The valence and conduction bands of CdGa2Se4 are separated by around 2.43 eV.

LiGaGe2Se6 is characterized by a band gap of around 2.64 eV.

Take the band gap of In1.6Ga0.4HgSe4 to be 1.69 eV.

UCoGa5 is a metal, with no band gap.

It takes 0.58 eV to lift an electron across the band gap of In0.7Ga0.3As.

For ThGa4Co, the band gap is zero.

Eg(TlGaS2) = 2.45 eV.

For Ga2Se1.2Te1.8, Eg = 1.3 eV.

LiGa2Ir has no band gap: it is a metal.

AgGaSe2 has a band gap of 1.8 eV.